The valence and conduction bands of Zn0.1Cd0.9Te0.1S0.9 are separated by 2.16 eV. K2TeBr6 is a semiconductor. Its band gap is 2.17 eV. How wide is the band gap in SrGa2Te4? It's 0.93 eV. Bi2TeSe2 is a narrow-gap material with a band gap of 0.25 eV. La2Te3 is a semiconductor whose band gap is about 1.4 eV. For Ag2SnTe3, the band gap is approximately 0.08 eV.